YVO3 is a semiconductor with an energy gap of about 1.7 eV.

For VMoO5, the energy gap is around 1.6 eV.